Calcium diantimonide is a metal (E_g = 0 eV). AgPbSbS₃ possesses a band gap of 1.5 eV.